Reported measurements

C0.9975B0.0025 (Fd-3m, doped, diamond) by measurement -> Young's modulus 1110 GPa
NbN (P63/mmc, ceramic, hexagonal epsilon, 300 K) by measurement -> Young's modulus 510 GPa
Mo5SiB2 (I4/mcm) by measurement -> Young's modulus 383 GPa
Ta0.13V0.87C (Fm-3m) by measurement -> Young's modulus 447 GPa
Gd (P63/mmc) by measurement -> Young's modulus 55 GPa
Ti3SiC2 (P63/mmc, polycrystal) by measurement -> Young's modulus 339 GPa
LaSn3 (Pm-3m) by measurement -> Young's modulus 64 GPa
Ti0.9056In0.0944 (P63/mmc) by measurement -> Young's modulus 124 GPa
Ta0.68V0.32C (Fm-3m) by measurement -> Young's modulus 509 GPa
Al3Ni2 (P-3m1) by measurement -> Young's modulus 229 GPa
Na (Im-3m, polycrystal, 295 K) by measurement -> Young's modulus 3.9 GPa
Gd2O3 (C2/m, polycrystal) by measurement -> Young's modulus 150 GPa
NiO (R-3m, 298 K) by measurement -> Young's modulus 232 GPa
Sc3AlN (Pm-3m, film) by measurement -> Young's modulus 249 GPa
Fe13Zn126 (P63/mmc, film) by measurement -> Young's modulus 110 GPa
UO2 (Fm-3m) by measurement -> Young's modulus 219 GPa
Ho4Hf3O12 (Fm-3m, 295 K) by measurement -> Young's modulus 210 GPa
Mo2C (Pbcn) by measurement -> Young's modulus 351 GPa
Bi2Te3 (R-3m, polycrystal, 300 K) by measurement -> Young's modulus 47 GPa
CaAl2 (Fd-3m) by measurement -> Young's modulus 86 GPa
Be (P63/mmc) by measurement -> Young's modulus 312 GPa
BaZrO3 (Pm-3m, polycrystal, 96% dense, 298 K) by measurement -> Young's modulus 240 GPa
Ta0.54Fe0.37Al0.09 (R-3m) by measurement -> Young's modulus 267 GPa